Zn2Te3O8 has a forbidden gap of 3.75 eV. Lithium zinc thiophosphate's forbidden gap is around 3.38 eV. The forbidden gap in Zn2PN3 amounts to about 3.7 eV. The valence and conduction bands of zinc tin diarsenide are separated by approximately 0.7 eV. Another example is copper zinc tin selenide, with a forbidden gap of 1.0 eV. The forbidden gap of ZnBi2O6 is approximately 1.8 eV.